For Cu₃NaSn₂O₆, E_g = 2.2 eV.

K₂Cu₂Sn₂Se₆ is a semiconductor with a band gap of approximately 1.04 eV.

The band gap of SnSe0.67S0.3I0.03 (0.97 eV) is narrower than that of MgSn(OH)₆ (4.09 eV).

K₂Sn₂S₈ has a wider band gap (2.16 eV) than Sn2SbS1.8Se0.2I3 (1.6 eV).